UIr has a band gap of 0 eV. It is a metal.

What is the band gap of UIrGa? It has none, as it is a metal.

IrV2 has a band gap of 0 eV. It is a metal.

SrIr4In2Ge4 (Eg = 0.25 eV) is a narrow-gap material.

IrSb2 is a semiconductor. Its band gap is 0.98 eV.

UIrSi3 is a metallic conductor, and has no band gap.